The energy gap is 0.22 eV for Hf₃Fe(CuS₄)₂, 0 eV for HfRh₃, 1.3 eV for KHfCuSe₃, 2.85 eV for SmHfO₂N, 0 eV for HfOsP and 2.02 eV for K₄Hf₃Se₁₄.